Measured properties

Experiment gives Sr2CoMoO6 (I4/m, of the Co moments, by neutron powder diffraction, on a polycrystal, for Co) a Néel temperature of 36 K.